When GaN (P63mc) is measured, the exciton binding is 0.0254 eV.
When InCuS2 (I-42d, at 4.2 K, by photoluminescence, on a single crystal) is measured, the exciton binding is 0.0197 eV.
Researchers measured ZnO (P63mc, at room temperature) and found that its exciton binding is 0.06 eV.
Researchers measured Si (Fd-3m) and found that its exciton binding is 0.0147 eV.
When CdS (P63mc, for the A exciton, by exciton reflectance, on a single crystal) is measured, the exciton binding is 0.0268 eV.
When CdSe (P63mc, roughly) is measured, the exciton binding is 0.015 eV.